Laboratory data

ThH10N4O17 (Fdd2) | experimental | unit cell a = 11.18 Å, b = 22.87 Å, c = 10.57 Å, 10.6 Å³ per atom
GdPdBi (F-43m, powder, 300 K) | experimental | unit cell a = 6.69 Å
CH7N9 (P21/c, 150 K) | experimental | unit cell 9.6 Å³ per atom
NdCrO3 (Pnma) | experimental | unit cell a = 5.48 Å, b = 7.68 Å, c = 5.38 Å, 11.3 Å³ per atom